formula, source, unit cell
CoB4O7 (Cmcm), measured, b = 6.468 Å
OsTe2 (Pa-3), measured, a = 6.397 Å
"MgCr2S4 (Fd-3m, powder)", measured, a = 10.09 Å
"C3H6O3N2 (P21/c, 100 K)", measured, 9.67 Å³ per atom
Ti(SeO3)2 (P21/c), measured, "a = 4.741 Å, b = 8.255 Å, c = 6.755 Å"
"BaSF (C2/m, 293 K)", measured, b = 6.214 Å
"C3H4O2 (P212121, 150 K)", measured, "a = 6.457 Å, b = 9.491 Å, c = 10.028 Å, 8.54 Å³ per atom"
Cs3Bi2Br9 (P-3m1), measured, "a = 7.972 Å, c = 9.867 Å, 38.79 Å³ per atom"
Sr6V9S22O2 (R-3), measured, "a = 8.79 Å, c = 34.981 Å, 20.01 Å³ per atom"
Al4CO4 (Cmc21), measured, "a = 5.76 Å, b = 8.537 Å, c = 9.121 Å, 12.46 Å³ per atom"
WSe2 (P63/mmc), measured, "a = 3.289 Å, c = 12.988 Å"
S (Fddd), measured, "a = 10.467 Å, b = 12.87 Å, c = 24.493 Å, 25.78 Å³ per atom"
Sm3Ga2Ni6 (Im-3m), measured, "a = 8.978 Å, 16.45 Å³ per atom"
CsAuCl3 (I4/mmm), measured, "a = 7.49 Å, c = 10.87 Å, 30.49 Å³ per atom"
"UFeS3 (Cmcm, 80 K)", measured, "a = 3.791 Å, b = 11.575 Å, c = 8.689 Å, 19.06 Å³ per atom"
"FePO4 (Pbca, 295 K)", measured, "a = 8.675 Å, b = 9.171 Å, c = 9.456 Å, 15.67 Å³ per atom"
TaGe2 (P6222), measured, "a = 4.938 Å, c = 6.73 Å, 15.79 Å³ per atom"
"FeCu2H8C12N8 (P-1, 293 K)", measured, 12.06 Å³ per atom
"SnSe (Pnma, powder, alpha-SnSe, GeS type, orthorhombic Pnma, Pnma setting)", measured, "a = 11.502 Å, b = 4.153 Å, c = 4.443 Å"
Pb0.77Sn0.23Se (Fm-3m), measured, a = 6.101 Å
"RbFeCuP2O8 (P21/c, 293 K)", measured, 12.66 Å³ per atom
"Al2P3H3O9 (P63/m, 293 K)", measured, "a = 7.858 Å, c = 7.086 Å, 11.14 Å³ per atom"
"CuGaS2 (I-42d, chalcopyrite, 293 K)", measured, "a = 5.351 Å, c = 10.478 Å"
Gd2Br3N (P-1), measured, "a = 8.266 Å, b = 8.288 Å, c = 10.255 Å"